NaSn0.5Mn0.5S2 is a semiconductor with a band gap of 0.7 eV.

The band gap of NaZrCuSe3 (1.0 eV) is narrower than that of Na2SrSnS4 (3.12 eV).

Pb3Na has no band gap: it is a metal.

The band gap of NaBi3O4Cl2 is about 3.04 eV.

Na6Pb3(PS4)4 possesses a band gap of 2.7 eV.